The band gap is 0 eV for Yb₃In₃Ge₂Au, 0.8 eV for Ca₃GeO, 1.49 eV for GeS0.79Se0.21, 1.26 eV for Cu2GeS1.2Se1.8, 3.2 eV for Pb₅Ge₃O₁₁, 1.65 eV for GeS, 1.63 eV for Cu₂ZnGeSe₄, 2.0 eV for Tl₂Ge₂Se₅, 0 eV for YbNi₂Ge₂ and 0 eV for Hf₃Ge₂.